The valence and conduction bands of Ag1.5Cu1.5PS4 are separated by 2.37 eV. KSbP2S6 is a semiconductor. Its band gap is 2.9 eV.